What is the forbidden gap of YB2Ru3? It has none, as it is a metal. YFO possesses a forbidden gap of 2.6 eV. How wide is the forbidden gap in YTaN2O? It's 2.1 eV. Yttrium tetraboride (YB4) has a forbidden gap of 0 eV. It is a metal.